Bandgap
- EuMn2P2: 0.68 eV
- LaOMnAs: 1.07 eV
- BaMn2Sb2: 0.41 eV
- Cd0.89Mn0.11Te: 1.75 eV
- Mn(BiTe2)2: 0.17 eV
- gadolinium manganite: 1.2 eV